Reported measurements

MgO (Fm-3m, nanostructure, 300 K): Room-temperature saturation magnetization of vacuum-annealed MgO nanoparticles with 2% of the Mg replaced by Al, up from 0.013 emu/g for undoped ones annealed alike; a weak ferromagnetism that the authors attribute mainly to oxygen vacancies by measurement -> value 0.046 emu/g